Hg₂GeSe₄ exhibits a band gap of approximately 1.17 eV.

How wide is the band gap in Li₂In₂GeSe₆? It's about 2.3 eV.

What is the band gap of Na₄MgGe₂Se₆? It is 2.53 eV.

How wide is the band gap in Cd₁₂Ge₁₇B₈O₅₈? It's 4.27 eV.

Ti₂GeC is metallic, so its band gap is 0 eV.

The band gap in CsBa₂GeS₄Cl amounts to 3.33 eV.

K₄GeSe₄ has a band gap of around 2.46 eV.

Ge(BiTe₂)₂ exhibits a band gap of about 0.2 eV.

For Mn₃Ge, the band gap is zero.

YNiGe₃ has no band gap: it is a metal.